Table 5. Forbidden gap of some solids
Material	E_g (eV)
CaBi4Ti4O15	3.36
BaBi4Ti4O15	3.3
MgTiO3	3.7
LiCu3TiS4	2.23